It takes approximately 3.49 eV to lift an electron across the energy gap of Pb₂Se₂O₇.

The energy gap of AgAlSnSe₄ is about 1.85 eV.

GeSe₂ is known to have an energy gap of around 2.5 eV.

How wide is the energy gap in Cu₂ZnGeSe₄? It's 1.63 eV.

Al₂Se₃ is known to have an energy gap of approximately 3.1 eV.

BiCuOS0.5Se0.5 is characterized by an energy gap of around 0.89 eV.

Cu₂CdSnSe₄ has an energy gap of 0.94 eV.

KAgPSe₃ has an energy gap of around 2.39 eV.

TaSe₂ is a metal ($E_g$ = 0 eV).

With an energy gap of around 2.24 eV, GaS0.37Se0.63 is a semiconductor.